| Material | E_g (eV) |
|---|---|
| CsInSn₂S₆ | 2.47 |
| BaIn₂Se₄ | 2.62 |
| Ce₃In | 0 |
| indium hydroxide (In(OH)₃) | 5.15 |
| copper indium diselenide (CuInSe₂) | 1.02 |
| mercury thioindate | 2.0 |
| Cu0.88Ag0.1InTe2 | 0.96 |
| In1.2Ga0.8HgSe4 | 1.79 |
| InAs0.66P0.34 | 0.7 |
| LiBa₂InS₄ | 3.05 |